| Compound | Band gap (eV) |
|---|---|
| Co2O3 | 1.8 |
| Pb2MoO5 | 4.25 |
| Sr2CuO3 | 1.5 |
| Sr(SbO3)2 | 5.0 |